Values from experiment

compound, source, value [1e3 K per unit x]
"LaNbO4 (C2/c, polycrystal): Linear fall of the monoclinic-to-tetragonal transition temperature with As fraction x in LaNb1-xAsxO4, for x up to 0.2 (positive means the temperature falls: 16.7 K for each 1% of Nb replaced)", measured, 1.67
"LaNbO4 (I41/a, polycrystal): Fall of the second-order monoclinic (fergusonite) to tetragonal (scheelite) transition temperature per unit As fraction x in LaNb1-xAsxO4, from a linear fit up to x = 0.20 (positive means As lowers it, here by 16.7 K per 1% of Nb replaced)", measured, 1.67